Bandgap
- Ti3AlC2: 0 eV
- Al23O27N5: 6.2 eV
- CaAl2S4: 4.63 eV
- CeCu3Al2: 0 eV
- Al2Ag2Bi2S3Cl8: 2.2 eV
- AlRu: 0 eV